What is the band gap of TmV2BiO8? It is approximately 2.61 eV.

For TbO2, E_g = 2.0 eV.